The accepted value for the band gap of lanthanum vanadium trioxide (LaVO3) is 1.1 eV.

Lu3NbO7's band gap is about 3.8 eV.

What is the band gap of indium oxide? It is 2.8 eV.

Lithium metaborate (LiBO2) has a band gap of 7.56 eV.

The accepted value for the band gap of Sr2ZnGe2OS6 is around 3.3 eV.

What is the band gap of BiCuTeO? It is around 0.4 eV.